| Material | Band-gap energy (eV) |
|---|---|
| Cu2ZnSnS0.92Se3.08 | 1.19 |
| RbEr2AsS7 | 2.42 |
| NaSbS2 | 1.73 |
| Cu6PS5Cl | 2.22 |
| Ba4Hf1.056Zr2.944S12 | 1.88 |
| KInSnS4 | 2.3 |
| SnS1.6Se0.4 | 1.9 |
| Mg2SnS4 | 2.05 |
| ZnSc2S2.8Se1.2 | 1.83 |
| Rb2Au2Cd2S4 | 2.81 |